| Crystal | $E_g$ (eV) |
|---|---|
| Sr2ScO3CuS | 3.17 |
| calcium monosulfide | 4.4 |
| CoC2(SN)2 | 3.2 |
| CdYb2S4 | 2.5 |
| BaSnS2 | 2.4 |
| KBa2SnS4Cl | 2.3 |
| PbSnS3 | 1.05 |
| CdSc2S4 | 2.3 |
| BaCu3GaS4 | 2.2 |
| Cu3ScS3 | 1.86 |